CoU6 is a metal (Eg = 0 eV).

UPtGa is a metal, with no band gap.

What is the band gap of UCoGa5? It has none, as it is a metal.

The band gap of TmV2BiO8 is 2.61 eV.

Tm(IO3)3 (Eg = 4.1 eV) is a wide-gap material.

Tm2O3's band gap is approximately 5.4 eV.